It takes about 1.79 eV to lift an electron across the bandgap of Tl0.8In0.8Sn0.2Se2. For Cu2.03Zn1.04Ge0.66Si0.31Se4, Eg = 1.47 eV.